compound	unit cell (measured)
C10H8CdI2N2 (Cmmm, 270 K)	a = 11.792 Å, b = 13.118 Å, c = 4.159 Å, 13.98 Å³ per atom
Fe2B2O5 (P-1)	a = 3.239 Å, b = 6.168 Å, c = 9.387 Å
C2N3 (Cmce, 150 K)	a = 6.675 Å, b = 9.034 Å, c = 9.428 Å, 14.21 Å³ per atom
YbMnSb2 (P4/nmm, tetragonal HfCuSi2 type, 300 K)	a = 4.322 Å, c = 10.828 Å
C5H6ON4 (P21/c, 120 K)	9.53 Å³ per atom
KYP4O12 (C2/c, 293 K)	12.97 Å³ per atom
DyNiSn (Pnma)	a = 7.121 Å, b = 4.456 Å, c = 7.66 Å, 20.26 Å³ per atom
C8H12Cl4FeN6 (P-1, 150 K)	10.74 Å³ per atom
CsC6O3N2H4Cl3 (P21/m, 200 K)	14.36 Å³ per atom
LaH9CSe2NO10 (P-1, 293 K)	10.72 Å³ per atom
InTe (I4/mcm)	a = 8.444 Å, c = 7.136 Å
Al2.776Ni5.149Hf0.072 (Cmmm)	c = 3.732 Å